- BaTi(SiO3)3 (P-6c2): Axial modulus Ka of the a axis under hydrostatic pressure from 0 to 4.1 GPa, defined as one third of the inverse linear compressibility, so a shrinks as d(ln a)/dP = -1/(3 Ka) at zero pressure: value (measured) 108.1 GPa
- Zr2CS (P63/mmc, 295 K): Pressure up to which the a and c axes shrink by almost the same fraction at room temperature; above it, up to 46 GPa, the c axis is slightly more compressible than a, with no phase transformation: value (measured) 15 GPa